With a band gap of approximately 1.95 eV, TlGaSnSe₄ is a semiconductor. $E_g$(Ag₃AuSe₂) = 0.9 eV. Consider ZrSSe, which has a band gap of 1.46 eV. The band gap in Zn0.59Be0.41Se amounts to 3.64 eV. Scandium diboride (ScB₂) is a metal, with no band gap. Copper scandium oxide has a band gap of 3.5 eV. Scandium monoarsenide (ScAs) has a band gap of 0 eV. It is a metal. ScNb(PbO₃)₂ is characterized by a band gap of about 3.2 eV. The valence and conduction bands of Cs₂NaScI₆ are separated by 3.1 eV. NiSc₂ is a metallic conductor, and has no band gap.